The conduction band of Bi₂YO₄Cl lies about 2.5 eV above its valence band. YMnO₃ is a semiconductor. Its band gap is 1.28 eV. What is the band gap of Tl₃Y? It has none, as it is a metal. YSe has no band gap: it is a metal. Another example is Y4O4Se2.83, with a band gap of about 1.28 eV. BaY₂NiO₅ is a semiconductor. Its band gap is about 2.3 eV. YNiGe₃ has no band gap: it is a metal. YGa₂ is a metal, with no band gap. What is the band gap of CFe₂Si₂Y₂? It has none, as it is a metal. Y₂S₃ is a semiconductor whose band gap is about 2.58 eV.